Take the gap of cadmium(II) selenide (CdSe) to be about 1.74 eV. The gap in Cd0.9766Zn0.0234Te amounts to around 1.51 eV. Tricadmium diphosphide (Cd3P2)'s gap is around 0.55 eV. For CdCNi3, the gap is zero. E_g(cadmium thiochromite (CdCr2S4)) = 1.6 eV. Copper cadmium germanium selenide is a semiconductor with a gap of 1.2 eV. K2Cd2Te3 is characterized by a gap of 1.93 eV. For SrCdSnSe4, E_g = 1.54 eV. Cadmium antimonide (CdSb) (E_g = 0.45 eV) is a narrow-gap material. For CsCdSmSe3, E_g = 2.47 eV.